What is the band gap of In0.99Ga0.01As? It is 0.41 eV. It takes 4.75 eV to lift an electron across the band gap of Zn0.5Mg0.5Ga2O4. Take the band gap of GGG (Gd₃Ga₅O₁₂) to be about 5.7 eV. What is the band gap of In0.821Ga0.179As? It is 0.54 eV. Take the band gap of BaGa₂SnSe₆ to be 1.95 eV. Ga2Se0.6Te2.4 is a semiconductor. Its band gap is 1.2 eV.